{"formula": "Na2CaV4O12 (P4/nbm, powder)", "source": "measured", "static permittivity": 7.72}
{"formula": "CeTiTaO6 (Pnma, 96% dense)", "source": "measured", "static permittivity": 46}
{"formula": "CuAlS2 (I-42d)", "source": "measured", "static permittivity": 7.78}
{"formula": "KNbO3 (Amm2, along a)", "source": "measured", "static permittivity": 780}
{"formula": "ZnP2 (P21/c, along b)", "source": "measured", "static permittivity": 10.1}
{"formula": "CaF2 (Fm-3m, fluorite, 81 K)", "source": "measured", "static permittivity": 6.505}
{"formula": "Ca0.98Mn0.005Nd0.01Mo0.985W0.015O4 (I41/a, doped, scheelite-type tetragonal, along c, 80 K)", "source": "measured", "static permittivity": 9.1}
{"formula": "YVO4 (I41/amd, polycrystal)", "source": "measured", "static permittivity": 9.9}
{"formula": "GdScO3 (Pnma, orthorhombic perovskite, along b, 300 K)", "source": "measured", "static permittivity": 29.5}
{"formula": "InSb (F-43m, 4 K)", "source": "measured", "static permittivity": 17.88}
{"formula": "Y2MnCoO6 (P21/c, polycrystal, 5 K)", "source": "measured", "static permittivity": 13}
{"formula": "LiNbO3 (R3c, along c, 296 K)", "source": "measured", "static permittivity": 28.2}
{"formula": "Al0.75Sc0.25N (P63mc, film, wurtzite, along c)", "source": "measured", "static permittivity": 12.5}
{"formula": "La2CuO4 (Cmce, along b, 4.2 K)", "source": "measured", "static permittivity": 23}
{"formula": "Bi0.3Y0.7VO4 (I41/amd)", "source": "measured", "static permittivity": 19.35}
{"formula": "ZnS (F-43m, 300 K)", "source": "measured", "static permittivity": 8.9}
{"formula": "Sr9Ce2Ti12O36 (R-3c, ceramic, trigonal tilted perovskite, A-site deficient, 300 K)", "source": "measured", "static permittivity": 167}
{"formula": "Fe2O3 (R-3c, in the basal plane)", "source": "measured", "static permittivity": 24.1}
{"formula": "Zr0.835Y0.165O1.917 (Fm-3m)", "source": "measured", "static permittivity": 27.2}
{"formula": "Ba0.8Ca0.2ZrO3 (I4/mcm)", "source": "measured", "static permittivity": 50}
{"formula": "Ba0.75Sr0.25TiO3 (P4mm)", "source": "measured", "static permittivity": 1530}
{"formula": "Sr2TiO4 (I4/mmm, polycrystal)", "source": "measured", "static permittivity": 42}
{"formula": "HfPbO3 (Pbam, powder)", "source": "measured", "static permittivity": 90}
{"formula": "Cr2O3 (R-3c)", "source": "measured", "static permittivity": 12.83}
{"formula": "Al0.855In0.145N (P63mc, along c)", "source": "measured", "static permittivity": 11.2}
{"formula": "Li2W2O7 (P-1, polycrystal, 94.1% dense)", "source": "measured", "static permittivity": 12.2}
{"formula": "Ca4ErB3O10 (Cm, along c)", "source": "measured", "static permittivity": 10}
{"formula": "TaO2F (Pm-3m)", "source": "measured", "static permittivity": 60}
{"formula": "Zn2SiO4 (R-3, polycrystal)", "source": "measured", "static permittivity": 6.6}
{"formula": "BN (P63/mmc, hexagonal, along c)", "source": "measured", "static permittivity": 3.4}
{"formula": "TeO2 (P41212, along c, 4 K)", "source": "measured", "static permittivity": 25.75}
{"formula": "MnO (Fm-3m, antiferromagnetic, rhombohedrally distorted rocksalt, 5 K)", "source": "measured", "static permittivity": 20.6}